The accepted value for the energy gap of PbTa4O11 is around 3.8 eV. Take the energy gap of Rb6Ta4S25 to be 2.35 eV. The energy gap of CaTa2O6 is about 4.0 eV. Ta4Pd3Te16 has an energy gap of 0 eV. It is a metal. The energy gap of La3TaO7 is about 4.6 eV. CaTa4O11 is known to have an energy gap of 4.4 eV.